Laboratory data

## Co (Fm-3m, film, (111) face, 10 K): Orbital moment of Co along the in-plane easy axis in an uncapped film 1.25 monolayers thick on Rh(111) at 10 K, enhanced over bulk Co (uncertainty 0.06; sum rules with 2.8 d holes assumed)
Experimental results
value: 0.34 muB per Co atom

## Co (Fm-3m, film, (111) face, 10 K): Effective spin moment (spin plus magnetic dipole term) of Co in an uncapped film 1.25 monolayers thick on Rh(111) at 10 K, enhanced over bulk Co (uncertainty 0.08; sum rules with 2.8 d holes assumed)
Experimental results
value: 2.07 muB per Co atom